For Mg2In, the band gap is zero.

For Mg(SbO3)2, $E_g$ = 4.05 eV.

The band gap of Mg0.457Mn0.543SiN2 is 3.6 eV.

LaMg6Ga6S16 is a semiconductor with a band gap of about 3.0 eV.